Table 6. Band gap of some solids
Material	E_g (eV)
BaZnGeSe₄	2.46
BaPd(SeO₃)₂	2.15
Ba₂ScSbO₆	4.2
Ba0.928Ca0.072Si2	1.17